What is the band gap of SrCu₂As₂? It has none, as it is a metal.

SrAl₁₂O₁₉ has a wider band gap (7.6 eV) than SrGe₂O₃S₂ (3.73 eV).

SrO is known to have a band gap of about 5.8 eV.

Another example is Sr₃Ti₂O₇, with a band gap of 3.2 eV.

Sr3.00N0.97O0.050Bi1.060 is a semiconductor whose band gap is 0.89 eV.

Ba0.35Sr0.65Si2 has a 1.15 eV band gap.

The band gap in SrBi₂O₆ amounts to 1.93 eV.

Consider Sr₁₈Ge₉O₅S₃₁, which has a band gap of around 3.61 eV.

Sr₂IrO₄ is a semiconductor with a band gap of about 0.62 eV.